With a gap of 12.2 eV, magnesium fluoride is an insulator. It takes 0.75 eV to lift an electron across the gap of Mg2Ge0.6Si0.4.